Copper tungsten sulfide (Cu2WS4) is characterized by a forbidden gap of approximately 2.1 eV. Tungsten diphosphide is metallic, so its forbidden gap is 0 eV. The valence and conduction bands of tungsten disulfide are separated by 1.35 eV. What is the forbidden gap of Sr2WO5? It is 4.0 eV. Nd3WO6Cl3 is a wide-gap material whose forbidden gap is 3.66 eV. For SnWO4 (α), the forbidden gap is approximately 1.7 eV.